E_g(La3Ir3O11) = 0.06 eV.

How wide is the energy gap in sodium iridate? It's approximately 0.42 eV.

The accepted value for the energy gap of EuIr4In2Ge4 is 0.26 eV.

CeIrGe3 is a metallic conductor, and has no energy gap.